The forbidden gap is 2.94 eV in RbPb₂Br₄I, against 2.42 eV in RbEr₂AsS₇.